Table 8. Band-gap energy of some solids
Material	$E_g$ (eV)
Cu(OH)Cl	2.4
Ca2Ge7O16	5.5
SrHfO3	6.1
ThSO	2.22
ZnBi2O6	1.8
BiOBr	2.75
CdGa2O4	3.5
BaZr0.9999Bi0.0001O3	4.9
UO3	2.3
CeVO4	1.8